Consider Nd4Se3O4, which has a band gap of around 1.87 eV.

NdCuO2 has a 3.14 eV band gap.